Table 1. Band gap of some solids
Material	$E_g$ (eV)
MnGa₄	0
Sm₄GaSbS₉	2.23